Rb2Te
Bandgap: 3.3 eV

Rb7NbAs4
Bandgap: 1.8 eV

Rb2TeBr6
Bandgap: 2.19 eV

RbNdTa2O7
Bandgap: 4.54 eV

RbPb2Nb3O10
Bandgap: 2.6 eV

Rb3Na(MoO4)2
Bandgap: 4.84 eV

RbZn4As3
Bandgap: 0.58 eV

RbPbPSe4
Bandgap: 2.07 eV

Rb2MnP2Se6
Bandgap: 2.41 eV

Rb3Ti3P5O20
Bandgap: 3.54 eV